| Compound | Band gap (eV) |
|---|---|
| Ba3Sc2Ag2Se2O5 | 2.58 |
| AgCrSe2 | 0.5 |